Consider Bi2CrO6, which has a band gap of approximately 2.05 eV.

What is the band gap of Cs3Sb0.26Bi1.74Cl9? It is around 2.95 eV.

What is the band gap of BiS2? It is around 1.1 eV.

BiNa has no band gap: it is a metal.